For CsCe2CuSe4, the bandgap is around 1.55 eV.

Ga0.2In1.8Se3 is known to have a bandgap of 1.98 eV.

$E_g$(RbAgSe4) = 1.58 eV.

PbMo6Se8 is metallic, so its bandgap is 0 eV.

Ag2BaSiSe4 is characterized by a bandgap of around 1.83 eV.

RbHfCuSe3 is known to have a bandgap of approximately 1.2 eV.

What is the bandgap of CuAuSe4? It is 0.52 eV.

For SnS0.34Se1.66, $E_g$ = 1.41 eV.

For BaV2SeO8, $E_g$ = 2.13 eV.

What is the bandgap of PbSe0.5Te0.5? It is 0.3 eV.